| Crystal | Eg (eV) |
|---|---|
| SrPd3O4 | 0.22 |
| Pd3P | 0 |